| Material | E_g (eV) |
|---|---|
| YbS | 1.0 |
| Yb₂S₃ | 2.38 |
| ZnYb₂S₄ | 2.5 |
| CeYbS₃ | 1.3 |
| YbAgGe | 0 |
| Yb(MnSb)₂ | 0.4 |